Table 2. Band gap of some solids
Material	E_g (eV)
AgPbBiSe₃	0.48
AgBi₃S₅	0.6
bismuth(I) bromide	0.22
AgPbBiTe₃	0.28
Cu₃BiS₃	1.2
SrFBiS₂	1.07